The accepted value for the band gap of neodymium hafnium oxide (Nd2Hf2O7) is around 5.0 eV.

What is the band gap of lead magnesium niobate? It is 3.41 eV.

Yttrium oxide fluoride (YOF) is characterized by a band gap of about 7.2 eV.

Antimony dioxide ($E_g$ = 3.26 eV) is a wide-gap material.

With a band gap of about 7.1 eV, gallium(III) phosphate (GaPO4) is an insulator.

Consider dodecacalcium hepta-aluminate, which has a band gap of 7.0 eV.